Al2SiO5 (Pnma): Linear compressibility of sillimanite's 7.67 Å axis (b in Pbnm, a in Pnma) under hydrostatic pressure, 0 to 5.29 GPa; positive means the axis shortens by measurement -> value 0.0025 1/GPa
AsS (C2/c, C2/c setting): Linear compressibility of beta-As4S4 along a (9.967 A, C2/c setting) at zero pressure, -(1/a) da/dP, positive for shrinking, from hydrostatic data to 2.86 GPa by measurement -> value 0.0327 1/GPa
Fe2O3 (R-3c): Linear compressibility -(1/d0) dd/dP of the Fe-Fe distance along c between face-sharing octahedra (positive: shortens under pressure), linear fit from 0 to 25.3 GPa by measurement -> value 0.001406 1/GPa
InN (P63mc, film, 295 K): Relative increase of the electron effective mass with hydrostatic pressure, d ln m*/dp, from a linear fit below 6 GPa, in wurtzite InN with 1.6e19 electrons per cm3 (positive: mass rises on compression; uncertainty 0.01 per GPa) by measurement -> value 0.031 1/GPa
Al2SiO5 (Pnma): Linear compressibility of sillimanite's 7.49 Å axis (a in Pbnm, c in Pnma) under hydrostatic pressure, 0 to 5.29 GPa; positive means the axis shortens by measurement -> value 0.00187 1/GPa
AgGaSe2 (I-42d, along c): Linear compressibility of the c axis of AgGaSe2 for hydrostatic pressure (not biaxial strain), -(1/c) dc/dP at zero pressure, derived from inelastic neutron scattering data; positive means c shrinks as pressure rises by measurement -> value 0.00732 1/GPa
Fe2O3 (R-3c): Linear compressibility -(1/d0) dd/dP of the shorter Fe-O bond, to the unshared octahedral face (positive: shortens under pressure), linear fit from 0 to 25.3 GPa by measurement -> value 0.00126 1/GPa
Mg2SiO4 (Pnma): Fractional volume change of the smaller MgO6 octahedron (M1 site, on the inversion centre) of forsterite per GPa of hydrostatic pressure, mean over 0 to about 8 GPa at room temperature; negative means it shrinks by measurement -> value -0.0066 1/GPa
MgTi2O5 (Cmcm): Linear compressibility -(1/d)(dd/dP) of the mean M1-O bond (site about half Mg, half Ti) in a cation-disordered crystal under hydrostatic pressure up to 7.51 GPa; positive means the bond shortens by measurement -> value 0.00193 1/GPa
ZnO (P63mc): Hydrostatic pressure derivative d(eps_inf)/dP of the high-frequency (electronic) dielectric constant of wurtzite ZnO, from the refractive index at optical frequencies measured up to 0.7 GPa; negative means it falls under compression by measurement -> value -0.014 1/GPa
Al2SiO5 (Pnma): Linear compressibility of the mean Al-O bond in sillimanite's AlO6 octahedron under hydrostatic pressure, 0 to 5.29 GPa; positive means the bond shortens by measurement -> value 0.00204 1/GPa
GaAgO2 (R-3m, 3-layer polytype, powder, 295 K): Pressure slope of the axial ratio of delafossite AgGaO2, d(c/a)/dP, from 1.7 to 9.7 GPa at room temperature, with c/a = 6.191 at zero pressure (positive means c/a rises under compression) by measurement -> value 0.0055 1/GPa
Mg2SiO4 (Pnma): Fractional volume change of the larger MgO6 octahedron (M2 site, on the mirror plane) of forsterite per GPa of hydrostatic pressure, mean over 0 to about 8 GPa at room temperature; negative means it shrinks by measurement -> value -0.0079 1/GPa
CdCO3 (R-3c, powder): Linear compressibility of the a axis of CdCO3 under hydrostatic pressure (not biaxial strain), -(1/a) da/dP, between about 4 and 10 GPa at room temperature (positive means the axis shortens) by measurement -> value 0.001 1/GPa
Al2SiO5 (P-1): Linear compressibility of kyanite along the stiffest principal axis of the strain ellipsoid, zero-pressure intercept of a fit to 4.56 GPa (positive means shortening under hydrostatic pressure) by measurement -> value 0.00145 1/GPa
YB6 (Pm-3m): Pressure slope dλtr/dp of the transport electron-phonon coupling constant, from Bloch-Grüneisen fits to the normal-state resistivity measured up to 2.8 GPa (negative: pressure weakens the phonon scattering) by measurement -> value -0.045 1/GPa